Experiment gives Fe2C15I2N8O (P21, 300 K) a unit cell of 19.3 Å³ per atom.
Experiments find that C3H4ON2S (P-1, 123 K) has a unit cell of 10.6 Å³ per atom.